How wide is the band gap in RbHfCuSe3? It's 1.2 eV. Bi2TeSe2 is characterized by a band gap of 0.25 eV. Li0.5Ag0.5GaSe2 ($E_g$ = 2.2 eV) is a semiconductor. CsHgGdSe3 is a semiconductor. Its band gap is 2.54 eV. For Ga0.995B0.005Se, the band gap is 1.96 eV. $E_g$(Cu2CdGeSe4) = 1.2 eV.